- EuAl2Ga2 (I4/mmm, in a cycloidal pattern, at 1.5 K, by neutron diffraction, on a powder): magnetic order (experimental) antiferromagnetic
- Ba0.5Sr0.5MnO3 (P63/mmc, 4H hexagonal perovskite): magnetic order (experimental) antiferromagnetic
- Ba3Mn2O8 (R-3m, with a singlet ground state of spin dimers, down to 20 mK, by heat capacity and torque magnetometry, on single crystals): magnetic order (experimental) none
- LaCo2Si2 (I4/mmm, at a low temperature): magnetic order (experimental) none
- Cu2Si2Tb (I4/mmm, of the Tb moments, with k = (1/2, 0, 1/2), at 4.2 K, by neutron diffraction, on a powder, for Tb): magnetic order (experimental) antiferromagnetic
- TbMg2Cu9 (P63/mmc, by magnetic susceptibility and heat capacity, on a single crystal, at low temperature): magnetic order (experimental) antiferromagnetic
- CeMg3 (Fm-3m, cubic BiF3-type): magnetic order (experimental) antiferromagnetic
- URhIn5 (P4/mmm, tetragonal HoCoGa5-type): magnetic order (experimental) antiferromagnetic
- Rh3S4 (C2/m, down to 4.5 K): magnetic order (experimental) none
- NiS2 (Pa-3, noncollinear, with weak ferromagnetism below 30 K): magnetic order (experimental) antiferromagnetic
- Nd3Te4 (I-43d, at 1.5 K, by neutron diffraction, on a powder): magnetic order (experimental) ferromagnetic
- MnNb3S6 (P6322, at low temperature): magnetic order (experimental) ferromagnetic
- CuDyIn (P-62m, by magnetic susceptibility): magnetic order (experimental) antiferromagnetic
- Cr3S4 (C2/m, with ferromagnetic layers that alternate in direction): magnetic order (experimental) antiferromagnetic
- HoCuAs2 (P4/nmm, of the Ho moments, in an incommensurate pattern, k = (0.121, 0.041, 0.376), at 1.5 K, by neutron diffraction, on a polycrystal, for Ho): magnetic order (experimental) antiferromagnetic
- NiO6U2 (P321, by magnetic susceptibility and specific heat, at low temperature): magnetic order (experimental) antiferromagnetic